For SmOCl, E_g = 4.74 eV. SmPt3Si is a metal, with no band gap. It takes approximately 1.5 eV to lift an electron across the band gap of Sm2Mn3Sb4S12. (K3I)SmB12(GaS4)3 (E_g = 2.35 eV) is a semiconductor.